Sc(IO₃)₃ is a wide-gap material whose forbidden gap is 4.52 eV. For BaTi₂O₅, the forbidden gap is around 3.4 eV. Sr₂MgWO₆ is a wide-gap material with a forbidden gap of 3.6 eV. BaTeO₃ (P21/m)'s forbidden gap is 3.7 eV. Zr₄Rh₂O is a metal (E_g = 0 eV). The forbidden gap in Ti(SnO₂)₂ amounts to 1.5 eV.